Some typical values of the gap are 0.9 eV for IrS2, 4.4 eV for CaS, 0.64 eV for PtS, 0.53 eV for CuFeS2, 3.38 eV for Cs2CdGe3S8, 0.88 eV for HfS1.81Te0.19, 2.32 eV for Ca2SnS4, 0.64 eV for In6S7, 3.54 eV for Li4SnS4 and 0 eV for ZrSiS.